Experiments find that BaGe3Rh (I4mm) has a unit cell of a = 4.52 Å, c = 10.27 Å.
Experiments find that TiFe0.76Al0.24 (Pm-3m) has a unit cell of a = 3.03 Å.
Experiments find that Ti3Pt (Pm-3n) has a unit cell of a = 5.03 Å, 15.9 Å³ per atom.
Experiments find that YbC3O5N9H2 (Fmm2, 296 K) has a unit cell of a = 6.57 Å, b = 11.22 Å, c = 14.16 Å, 13.0 Å³ per atom.
Experiments find that Na5Co2S5 (I4mm) has a unit cell of a = 9.15 Å, c = 6.22 Å, 21.7 Å³ per atom.
Experiments find that DyB2C2 (P4/mbm, polycrystal) has a unit cell of c = 3.56 Å.
Experiments find that LiCu2Sn (P63/mmc, 290 K) has a unit cell of a = 4.3 Å, c = 7.62 Å.
Experiments find that HfSi2 (Cmcm) has a unit cell of a = 3.68 Å, b = 14.55 Å, c = 3.65 Å.
Experiments find that CrCl3 (R-3, powder, rhombohedral, hexagonal setting, 100 K) has a unit cell of a = 5.95 Å, c = 17.26 Å.
Experiment gives KCdN3O6 (R3) a unit cell of a = 7.59 Å, c = 9.13 Å, 13.8 Å³ per atom.
Experiment gives CsGeB3O7 (Pna21, 293 K) a unit cell of a = 9.54 Å, b = 9.82 Å, c = 7.01 Å, 13.7 Å³ per atom.
Experiments find that MnVCuO4 (Cmcm, 293 K) has a unit cell of a = 5.79 Å, b = 8.81 Å, c = 6.41 Å, 11.7 Å³ per atom.